InSe's band gap is approximately 1.25 eV. It takes approximately 1.3 eV to lift an electron across the band gap of Tl2SnSe3. CuInS0.4Se1.6's band gap is 0.99 eV. Tl2Mo6Se6 is metallic, so its band gap is 0 eV.